Measured properties

Au (Fm-3m): Volume size factor of Ag dissolved in fcc gold, (1/V)(dV/dx) = (3/a)(da/dx) as the Ag atomic fraction x goes to zero, at room temperature. Negative means that dilute Ag contracts the gold lattice | measured | value -0.0064 fractional volume change per unit Ag atomic fraction